Values from experiment

compound, source, unit cell
"TiClO (Pmmn, powder, 295 K)", experimental, b = 3.78 Å
"CsCoO2 (Cmce, powder, 300 K)", experimental, "a = 5.99 Å, b = 12.25 Å, c = 8.27 Å"
"C8H6Cl3NO (Pc, 293 K)", experimental, 12.3 Å³ per atom
"H12C6SO4 (P212121, 238 K)", experimental, "a = 6.51 Å, b = 11.39 Å, c = 11.82 Å, 9.5 Å³ per atom"
KAlSi2O6 (I41/a), experimental, "a = 12.93 Å, c = 13.81 Å, 14.4 Å³ per atom"
"Ca2SiO4 (I4/mmm, powder)", experimental, "a = 3.56 Å, c = 11.66 Å"
CS3NO2F3 (C2/c), experimental, 16.7 Å³ per atom
"Cu2OSeO3 (P213, powder, cubic P2_13)", experimental, a = 8.93 Å
"H6C6SINO3 (Pna21, 130 K)", experimental, "a = 22.46 Å, b = 8.13 Å, c = 4.76 Å, 12.1 Å³ per atom"
Zn2Hg2H2S2O11 (Pbcm), experimental, "a = 6.13 Å, b = 11.26 Å, c = 12.96 Å, 11.8 Å³ per atom"
HfN (Fm-3m), experimental, a = 4.53 Å
"YbH2ClO2 (Pnma, 140 K)", experimental, "a = 12.64 Å, b = 3.56 Å, c = 6.22 Å, 11.6 Å³ per atom"
"AgH2C3N3O2 (P21/c, 120 K)", experimental, 11.6 Å³ per atom
TaC (Fm-3m), experimental, "a = 4.45 Å, 11.0 Å³ per atom"
VMoO5 (P4/n), experimental, a = 6.61 Å
"CH3N4ClO4 (P21/c, 200 K)", experimental, 10.8 Å³ per atom